K₂Hg₃Sn₂S₈
Band gap: 2.4 eV

KSc(SeO₃)₂
Band gap: 5.4 eV